CsDyZnS3 is a wide-gap material with a bandgap of around 3.84 eV. The valence and conduction bands of CsInSe2 are separated by 2.81 eV. For CsZnDyTe3, E_g = 2.12 eV. Consider CsSc(SeO3)2, which has a bandgap of approximately 5.2 eV. What is the bandgap of Cs2ZnSn3Se8? It is 2.12 eV. It takes around 2.88 eV to lift an electron across the bandgap of Cs3Sb0.48Bi1.52Cl9.